CsSnBr0.99Cl2.01
Band gap: 2.42 eV

CsYSiS4
Band gap: 3.8 eV

Cs2TeI6
Band gap: 1.5 eV

Cs2LiYBr6
Band gap: 5.7 eV

CsCdTbSe3
Band gap: 2.67 eV

Cs2PbI2Cl2
Band gap: 3.04 eV

Cs2HgSn3Se8
Band gap: 1.96 eV

Cs5P5Se12
Band gap: 2.17 eV

CsSnIBr2
Band gap: 1.65 eV

CsGaS3
Band gap: 2.78 eV